| Compound | $E_g$ (eV) |
|---|---|
| Pu3S4 | 0.5 |
| RbTaN2 | 2.5 |
| RbPb2Br5 | 3.51 |
| RbC8 | 0 |
| RbZn4As3 | 0.58 |
| RbF | 10.3 |